Task: give the experimental result for SmAu4Cd2 (I4/mmm, powder).
Answer: unit cell c = 5.47 Å

Task: give the experimental result for C2H3O4N2 (P-1, 297 K).
Answer: unit cell 10.52 Å³ per atom

Q: What unit cell has been measured for Sr (Fm-3m)?
A: a = 6.085 Å, 56.32 Å³ per atom.

Task: give the experimental result for K3FeO3 (C2/m).
Answer: unit cell 18.04 Å³ per atom